Ta₂Re₃ is a metal, with no bandgap. Rb₂Au₂I₆ is a semiconductor with a bandgap of about 1.11 eV.